Some typical values of the bandgap are 3.51 eV for Li₂Ga₂GeS₆, 3.9 eV for LiMgP0.83V0.17O4, 4.01 eV for LiNb0.11Ta0.89O3, 3.74 eV for lithium hexathiohypodiphosphate, 3.84 eV for Li0.031Ni0.969O, 3.97 eV for LiNb0.55Ta0.45O3, 0 eV for Li₂Pd₃B, 3.0 eV for Cu0.11Li0.89GaO2, 3.57 eV for lithium gallium selenide and 3.66 eV for Li₂BaGeS₄.